Laboratory data

| composition | unit cell, experimental |
|---|---|
| AuCuNiPd (Fm-3m) | a = 3.8 Å |
| Ba2Nd0.7Mn0.3MoO6 (I4/m, tetragonal rock-salt-ordered double perovskite, 1.5 K) | a = 5.95 Å, c = 8.41 Å |